Bandgap
- Gd2SO2: 4.6 eV
- Gd2Sn2O7: 4.9 eV
- GdPdBi: 0.08 eV
- Gd2S3: 2.55 eV
- GdAl3(BO3)4: 7.08 eV
- Gd2TiZnO6: 3.8 eV